The energy gap is 0 eV for Ni3Se4, 1.77 eV for GaSe0.32Te0.68, 2.0 eV for Sr2GeSe4, 0.22 eV for Cu2CeSe3, 0.7 eV for CrSbSe3, 1.0 eV for KAg3Se2, 0.31 eV for Cu3SbSe4, 0.84 eV for KBiSe2 (alloy), 1.99 eV for Zn0.33Cd0.67Se and 0.3 eV for Bi2Te2Se.